Reported measurements

| compound | value [meV per at% Sb], lab-measured |
|---|---|
| GaAs (F-43m, film): Approximate decrease of the GaAs band gap per at% of Sb replacing As, for layers with up to 1.84% Sb (positive means the gap shrinks) | 17 |